The gap of MgSiO₃ is approximately 8.8 eV. Lu0.5Pr0.5VO4 possesses a gap of 3.21 eV. $E_g$(La₃GaS₅O) = 2.3 eV. Na₂W₄O₁₃ is a wide-gap material with a gap of around 3.1 eV.